| Material | Eg (eV) |
|---|---|
| BaSi2O2N2 | 6.6 |
| K3WO3F3 | 4.3 |
| RbZn2BBr2O3 | 5.79 |
| Cu6Ge6O18 | 3.47 |